Cu6Ge6O24H12 has a bandgap of 3.76 eV.

With a bandgap of around 8.0 eV, C6H6 is an insulator.

The accepted value for the bandgap of C14H14N2O2 is around 2.5 eV.

Another example is GdBrH2, with a bandgap of about 2.66 eV.

Take the bandgap of K3GeS3(OH)(H2O) to be 3.7 eV.

Na2HC3N3O3 is an insulator with a bandgap of 5.06 eV.